{"formula": "Na2PdF4 (P21/c)", "source": "measured", "unit cell": "a = 3.409 Å, b = 5.611 Å, c = 9.992 Å"}
{"formula": "K4HgAs2 (R-3m)", "source": "measured", "unit cell": "a = 5.763 Å, c = 27.696 Å, 37.93 Å³ per atom"}